Some typical values of the band gap are 3.0 eV for CsHgBr₃, 1.64 eV for Mo₆S₃Br₆, 2.7 eV for HgIBr and 3.33 eV for Cs2SnBr4.25Cl1.75.